$E_g$(pentasilver orthoperiodate (Ag5IO6)) = 1.4 eV.

What is the band gap of Zr4Rh2O? It has none, as it is a metal.

The band gap of LuFeO3 (2.06 eV) is narrower than that of indium oxide (2.8 eV).

Sr2Sb2S3O2 has a 2.44 eV band gap.

Lanthanum orthoniobate ($E_g$ = 4.35 eV) is a wide-gap material.

EuC4O4 is known to have a band gap of about 2.64 eV.

The valence and conduction bands of cerium vanadate are separated by about 1.8 eV.

What is the band gap of BTO (BaTiO3)? It is around 3.22 eV.

Consider Gd3WO6Cl3, which has a band gap of approximately 3.65 eV.